Some typical values of the gap are 0 eV for OsW, 0 eV for LaOs4P12, 0.08 eV for cadmium osmate and 0 eV for CaPt3P.